Measured properties

In the laboratory, PbFCl (P4/nmm, at 589 nm, along c) shows a refractive index of 2.
In the laboratory, LiH (Fm-3m) shows a refractive index of 1.9.
In the laboratory, MnHO2 (P21/c, at 671 nm, least principal value) shows a refractive index of 2.2.